Al2Si(O2F)2 (Pnma, load 0.49 N) was studied experimentally, and its Vickers hardness equals 13 GPa.
Nb0.79Mo0.21 (Im-3m, load 9.81 N, 300 K) was studied experimentally, and its Vickers hardness equals 2.54 GPa.
MnCO3 (R-3c, load 0.98 N) was studied experimentally, and its Vickers hardness equals 2.33 GPa.
HfO2 (P21/c) was studied experimentally, and its Vickers hardness equals 9.9 GPa.
FeCo2Ge (Fm-3m, polycrystal, load 1.96 N) was studied experimentally, and its Vickers hardness equals 5.75 GPa.
Ta0.815Mo0.185 (Im-3m, load 9.81 N, 300 K) was studied experimentally, and its Vickers hardness equals 3.03 GPa.
Al4Cu9 (P-43m, polycrystal, load 0.098 N) was studied experimentally, and its Vickers hardness equals 5.84 GPa.
As measured, MnCuO2 (C2/m, load 0.98 N) is found to have a Vickers hardness of 2.27 GPa.